Cu3P (P63cm): Copper-vacancy ordering temperature in Cu2.79P: on cooling below it, the vacancies, spread over both 6c copper sites at room temperature, gather on one site derived from Cu3, and the hexagonal a and b axes double | lab-measured | value 260 K
CaTi4(CuO4)3 (Im-3, powder): Néel temperature (antiferromagnetic order of the Cu spins) of CaCu3Ti4O12 with 0.5% of the Ti replaced by Fe; unchanged within error from undoped ceramics, which give 25.3 to 25.6 K | lab-measured | value 25.3 K
FePt (P4/mmm): Curie temperature (ferromagnetic to paramagnetic) of chemically ordered L1_0 FePt | lab-measured | value 750 K
Ca (Fm-3m, polycrystal): Temperature at which Li-saturated fcc Ca turns to bcc on heating (catatectic arrest, fcc + liquid to bcc) in a Ca-Li alloy with 10 at.% Li overall; an absolute temperature, not a shift, and the same for 10 to 40 at.% Li | lab-measured | value 643 K
Co2B (I4/mcm): Curie temperature of Co2B, below which the Co moments order ferromagnetically | lab-measured | value 433 K
Cr2CoO4 (Fd-3m): Curie temperature (paramagnetic to collinear ferrimagnetic order on cooling) of CoCr2O4 with half of the Co replaced by Fe2+ (Co0.5Fe0.5Cr2O4) | lab-measured | value 86 K
MnCoGe (P63/mmc, powder): Temperature at which orthorhombic Pnma transforms to hexagonal P63/mmc on heating, with 55% of Co replaced by Ni; down from 370 K at 14% Ni, and near the minimum of the series | lab-measured | value 291 K
TePb (Fm-3m): Ferroelectric ordering temperature of PbTe with 5% of the Te replaced by S (ordering of off-centre S ions); no transition was seen down to 10 K with 2% S | lab-measured | value 60 K
YMnO3 (Pnma, powder): Néel temperature, below which the Mn spins order as an incommensurate sinusoidal antiferromagnet, modulated along a and with neighbouring Mn planes antiparallel along b (Pnma) | lab-measured | value 42 K
NiO (R-3m, film): Néel temperature (antiferromagnetic order) of NiO under biaxial tension in the cubic (001) plane, with in-plane 4.211 Å and out-of-plane 4.160 Å against 4.178 Å and 523 K in bulk. The authors attribute the drop to point defects as well as strain | lab-measured | value 467 K
Fe2GeO4 (Fd-3m, powder): Lower magnetic transition temperature of Fe2GeO4, below which a small perpendicular spin component also orders and cants the modulated antiferromagnetic structure | lab-measured | value 7.2 K
FeTe (P63/mmc, nanostructure, 12 nm, (0001) face): Ferromagnetic Curie temperature of a 12 nm thick (0001) flake of hexagonal NiAs-type FeTe, slightly lower than the 220 K of a 30 nm flake | lab-measured | value 215 K
CoSO4 (Cmcm, powder): Néel temperature of α-CoSO4 (Cmcm): the lambda peak in the heat capacity, attributed to antiferromagnetic ordering of the Co spins on cooling from the paramagnetic state | lab-measured | value 10.59 K
AlNi3 (Pm-3m, polycrystal): Ferromagnetic Curie temperature of Ni3Al with 30% of the Al replaced by Mn (41.5 K without Mn) | lab-measured | value 335 K
NiS (P63/mmc, polycrystal): Temperature of the first-order transition to antiferromagnetic order (paramagnetic metal above) in hexagonal NiS with 11% of the S replaced by Se, lowered from 260 K in pure NiS; no transition is seen with 15% or 17% Se | lab-measured | value 97 K
Ti (P63/mmc, polycrystal): Temperature of the structural transition of Ti from hcp (alpha, stable below) to bcc (beta, stable above) at ambient pressure, on rapid heating; uncertainty 7 K | lab-measured | value 1166 K